Table 8. Forbidden gap of some solids
Material	E_g (eV)
BaBiTe₃	0.26
AgBiSe₂	0.6
Sb0.4Bi0.6SeI	1.34
KBiO₃	2.04
Bi₄ClI₃O₄	1.81
Bi2Te1.5S1.5	0.2